Pr₄Se₃O₄ has a band gap of 1.87 eV.

Praseodymium(III) oxide has a band gap of approximately 3.8 eV.

For praseodymium orthochromite, E_g = 3.2 eV.

The band gap in Pr₃IrO₇ amounts to 0.5 eV.

PrAg₂In has no band gap: it is a metal.

For praseodymium orthovanadate (PrVO₄), the band gap is 3.06 eV.